Experimental results

NiCO3 (R-3c, powder, 298.15 K) was studied experimentally, and its formation enthalpy equals -713.5 kJ/mol.
As measured, NiZr (Cmcm, 298 K) is found to have a formation enthalpy of -101 kJ/mol.
As measured, Al5Co2 (P63/mmc) is found to have a formation enthalpy of -290 kJ/mol.
RbClO3 (R3m, at 298 K, from a table of recommended values) was studied experimentally, and its formation enthalpy equals -403 kJ/mol.
LaZn (Pm-3m, give or take 0.053, at 298 K, by solution calorimetry in tin) was studied experimentally, and its formation enthalpy equals -60 kJ/mol.
SrCl2 (Fm-3m, powder, 298.15 K) was studied experimentally, and its formation enthalpy equals -832.5 kJ/mol.
ScRh3 (Pm-3m, give or take 0.015, by direct synthesis calorimetry) was studied experimentally, and its formation enthalpy equals -207 kJ/mol.
ThCo5 (P6/mmm, give or take 0.024, by direct synthesis calorimetry) was studied experimentally, and its formation enthalpy equals -102 kJ/mol.